{"formula": "Si (Fd-3m): Magnitude |dEg/dP| of the hydrostatic-pressure coefficient of the indirect band gap of Si, from the shift of a boron-bound exciton line at pressures below 1 bar in liquid helium; printed without a sign (the gap narrows under compression)", "source": "lab-measured", "value [µeV/bar]": 1.52}